How wide is the energy gap in Tl₂Ge₂S₅? It's 2.6 eV.

Gd₂TiZnO₆ is a wide-gap material with an energy gap of 3.8 eV.

SnZr0.58Ti0.42Se3 has an energy gap of about 0.78 eV.

Ti₂SC has no energy gap: it is a metal.

SrTi(PO₄)₂ is a wide-gap material. Its energy gap is 3.6 eV.

IrTi has an energy gap of 0 eV. It is a metal.

It takes 3.4 eV to lift an electron across the energy gap of BaTi₂O₅.

Ti₆Sn₅ is a metallic conductor, and has no energy gap.

It takes 3.1 eV to lift an electron across the energy gap of Ti0.95Sb0.05O2.

Ca0.98Mg0.02TiO3 is a wide-gap material with an energy gap of approximately 3.44 eV.